Mn2As4H32S16N8's bandgap is around 2.31 eV.

Ba1.812H2.618Br is a wide-gap material. Its bandgap is 3.1 eV.

For C24H66N6O3Bi3I17, the bandgap is 1.59 eV.

For PdH, the bandgap is zero.